{"formula": "AgInSe2 (I-42d, by ultrasonic resonance interference, on a polycrystal)", "source": "lab-measured", "longitudinal speed of sound [km/s]": 3.3}